Zn2SiO4 has a 5.4 eV forbidden gap.

For Ti3SiC2, the forbidden gap is zero.